Experimental results

compound, source, Debye temperature [K]
"CaIr0.5Pt0.5O3 (Cmcm, calorimetric)", measured, 385